Measured properties

SiC (P63mc, 6-layer polytype): Magnetic moment per Mn atom in 6H-SiC implanted with 5e16 Mn ions per cm2 (80 keV, 365 degC); the layer carries implantation damage and only part of the Mn is on Si sites by measurement -> value 0.2 muB per Mn atom